Take the bandgap of CeCd3P3 to be 0.75 eV.

CeNiSi2 is a metal, with no bandgap.